Band gap
- InSbMoO6: 2.9 eV
- MoRuP: 0 eV
- MoVC: 0 eV
- Mo0.8Rh0.2: 0 eV
- zinc molybdate: 3.22 eV
- Mo2Re: 0 eV